What is the band gap of LaRhSi2? It has none, as it is a metal.

The band gap of LaBrC is 0 eV, as it is metallic.

La4Se3O4 is a semiconductor with a band gap of 1.89 eV.

La2NiO4 exhibits a band gap of 4.0 eV.